| Material | E_g (eV) |
|---|---|
| NbSi₂ | 0 |
| Sr₂MgSi₂O₇ | 7.0 |
| Ce₃Cl(SiS₄)₂ | 2.77 |
| Co(SiP)₃ | 1.46 |
| Ca₃SiO | 0.87 |
| Mn0.47Zn0.53SiN2 | 3.8 |